Table 3. Band gap of some solids
Material	Eg (eV)
C5H6IN3O2	2.53
lutetium dihydride	0